| Material | Band gap (eV) |
|---|---|
| ErB4Rh4 | 0 |
| B6Si | 0.5 |
| UIr3B2 | 0 |
| Fe2B2O5 | 3.6 |
| SiB3 | 2.0 |
| Li2B4O7 | 10.1 |